The band gap is 2.3 eV for ZnSe0.5Te0.5, 0.63 eV for SmTe, 0.89 eV for Cu0.55Ag0.4InTe2, 2.0 eV for MnZnTe2, 2.63 eV for Hg3Te2Cl2 and 0.43 eV for Ag8GeTe6.